Experimental results

In the laboratory, Li2ZnTi3O8 (P4332) shows a static permittivity of 26.
According to lab measurements, CaF2 (Fm-3m, 300 K) has a static permittivity of 6.8.